| Material | Band gap (eV) |
|---|---|
| Na2CuSbS3 | 1.8 |
| SrCu2O2 | 3.3 |
| Cu2GeSe3 | 0.78 |
| CsCu2Br3 | 3.89 |